Tb₄O₄Se₃ exhibits a band gap of 1.38 eV. Nd₂Sn₂O₇ possesses a band gap of around 3.5 eV. SrBi₂O₆ is a semiconductor with a band gap of 1.93 eV. SiHO0.14 is characterized by a band gap of 2.47 eV.